LaPb₃ is a metal, with no bandgap. LaRu₂As₂ has no bandgap: it is a metal. LaZnPO has a 1.5 eV bandgap. For LaCrSb₃, the bandgap is zero.